Band gap
- Ag5Cd8: 0 eV
- ZnCu1.6Ag0.4SnSe4: 0.95 eV